KAg2PS4 is known to have a band gap of around 2.92 eV. Na2In2GeS6 is a wide-gap material with a band gap of 3.17 eV. How wide is the band gap in Cu2ZnSnS0.92Se3.08? It's 1.19 eV. How wide is the band gap in Pb7S2Br10? It's around 2.0 eV.